Going from AgSb0.3Bi2.7S5 to Cu2S (chalcocite), the band gap rises from 0.6 eV to 1.2 eV. Cu2PbGeS4 (Eg = 1.55 eV) is a semiconductor. Ag6PS5Cl is a semiconductor. Its band gap is approximately 2.01 eV. With a band gap of approximately 4.14 eV, magnesium thioaluminate (MgAl2S4) is a wide-gap material. Cu3AsS3 has a band gap of approximately 1.0 eV. Indium monosulfide has a band gap of 1.9 eV. Nickel disulfide is a narrow-gap material. Its band gap is about 0.27 eV. How wide is the band gap in BaSnS2? It's approximately 2.4 eV. Eg(BaGa2SiS6) = 3.75 eV.